It takes 1.8 eV to lift an electron across the band gap of Y0.667Cu3Ti4O12.

How wide is the band gap in La₄Ti₃O₁₂? It's around 3.9 eV.